Caesium lithium molybdate has a 4.2 eV band gap. What is the band gap of Ti0.625Mo0.375? It has none, as it is a metal.